| Crystal | Eg (eV) |
|---|---|
| CuAuSe₄ | 0.52 |
| KGaGeSe₄ | 2.32 |
| Hg0.316Cd0.684Se | 1.03 |
| CdIn₂Se₂S₂ | 1.95 |
| BaGdCuSe₃ | 1.96 |
| HgIn₂Se₄ | 1.45 |
| BaHgSnSe₄ | 1.98 |
| KSmGeSe₄ | 2.2 |
| AgAlSe₂ | 2.55 |
| CdTl₂Se₄ | 0.84 |